Li₂IrO₃
Energy gap: 0.34 eV

Zr₂Ir
Energy gap: 0 eV

SrIr₂
Energy gap: 0 eV

B₄Ir₄Tm
Energy gap: 0 eV